Table 9. Band gap of some solids
Material	$E_g$ (eV)
PrSF	2.6
gadolinium fluorosulfide (GdSF)	2.53